cesium magnesium chloride
Band gap: 8.5 eV

CuHgSCl
Band gap: 1.52 eV

potassium palladium(II) chloride
Band gap: 1.83 eV

Sr2Cu(ClO)2
Band gap: 2.0 eV